[measured] CdBr2 (R-3m, 298.15 K): heat capacity = 77 J/(mol K)
[measured] FeCl3 (R-3, 298.15 K): heat capacity = 97 J/(mol K)
[measured] LiAsF6 (R-3, 298.15 K): heat capacity = 162 J/(mol K)
[measured] Cr3C2 (Pnma, 298 K): heat capacity = 99 J/(mol K)
[measured] Yb (Fm-3m, polycrystal, 298.15 K): heat capacity = 26 J/(mol K)
[measured] BeAl2O4 (Pnma, chrysoberyl, 298.15 K): heat capacity = 105 J/(mol K)
[measured] NiO (Fm-3m, at 298.15 K, from several heat-capacity studies): heat capacity = 44 J/(mol K)
[measured] NaOH (Cmcm, 298.15 K): heat capacity = 59 J/(mol K)
[measured] RuTe2 (Pa-3, powder, 298.15 K): heat capacity = 72 J/(mol K)
[measured] C6Cl6 (P21/c, 298 K): heat capacity = 201 J/(mol K)
[measured] MgH2 (P42/mnm, 298.15 K): heat capacity = 35 J/(mol K)
[measured] Ca3TaGa3Si2O14 (P321, 300 K): heat capacity = 451 J/(mol K)
[measured] Mn (P4132, 298.15 K): heat capacity = 27 J/(mol K)
[measured] MnSO4 (Cmcm, 298.15 K): heat capacity = 100 J/(mol K)
[measured] Cs2UO4 (I4/mmm, 298.15 K): heat capacity = 153 J/(mol K)
[measured] LiGaSe2 (Pna21, 295 K): heat capacity = 96 J/(mol K)